Table 7. Band gap of some solids
Material	Eg (eV)
Ba2YInSe5	2.31
Ir2Y	0